Experimental results

- YbCl3 (C2/m, monoclinic layered honeycomb, 300 K): unit cell (experimental) a = 6.725 Å, b = 11.591 Å, c = 6.361 Å
- TmBRh3 (Pm-3m): unit cell (experimental) a = 4.145 Å, 14.24 Å³ per atom
- H10C5N2O2 (P21/c, 296 K): unit cell (experimental) 9.00 Å³ per atom
- CdI2 (P3m1): unit cell (experimental) a = 4.24 Å, c = 54.68 Å, 35.47 Å³ per atom
- V6H2Pb4Se3O26 (P21, 293 K): unit cell (experimental) 13.31 Å³ per atom
- Ce2Te7Cl2O17 (P2/c, 100 K): unit cell (experimental) 17.18 Å³ per atom
- Li3TbBi2 (P-3m1, 200 K): unit cell (experimental) a = 4.617 Å, c = 7.309 Å, 22.48 Å³ per atom
- CsTbP4O12 (P21): unit cell (experimental) 15.16 Å³ per atom
- CeRhSi3 (I4mm): unit cell (experimental) c = 9.738 Å
- InNi2 (P63/mmc): unit cell (experimental) a = 4.265 Å, c = 5.163 Å, 13.56 Å³ per atom
- Nb3.124Al0.876 (Pm-3n): unit cell (experimental) a = 5.191 Å
- NaC (I41/acd): unit cell (experimental) a = 6.778 Å, c = 12.74 Å, 18.29 Å³ per atom
- ErFe6Sn6 (Cmcm): unit cell (experimental) a = 8.906 Å, b = 37.25 Å, c = 5.377 Å, 17.15 Å³ per atom
- CsCuO2 (Cmcm): unit cell (experimental) a = 5.22 Å, b = 12.19 Å, c = 5.43 Å, 21.59 Å³ per atom
- IrGe4 (P3121, 290 K): unit cell (experimental) a = 6.197 Å, c = 7.765 Å
- TiO2 (Pbca, 298 K): unit cell (experimental) a = 5.138 Å
- U2Rh2Sn (P4/mbm): unit cell (experimental) c = 3.625 Å
- Mn2Au (I4/mmm): unit cell (experimental) a = 3.328 Å, c = 8.539 Å, 15.76 Å³ per atom
- Ga4GePb4S12 (P-421c, 293 K): unit cell (experimental) a = 12.673 Å, c = 6.128 Å, 23.43 Å³ per atom
- Ba2CaMoO6 (Fm-3m): unit cell (experimental) a = 8.38 Å
- Y3Au4 (R-3, 296 K): unit cell (experimental) a = 13.366 Å, c = 5.964 Å
- FeSi2 (Cmce, polycrystal, 295 K): unit cell (experimental) a = 9.879 Å, b = 7.801 Å, c = 7.837 Å
- CuAl0.85Cr0.15O2 (R-3m, 295 K): unit cell (experimental) a = 2.876 Å, c = 16.96 Å
- Sr3Cr2O8 (R-3m, trigonal R-3m): unit cell (experimental) a = 5.562 Å, c = 20.221 Å